The bandgap is 0.07 eV for YRuO3, 8.3 eV for dicalcium diphosphate, 1.7 eV for BaNbO2N, 3.8 eV for lutetium vanadate (LuVO4), 5.53 eV for LuGG and 1.18 eV for Ba2MnO2Ag1.86Se2.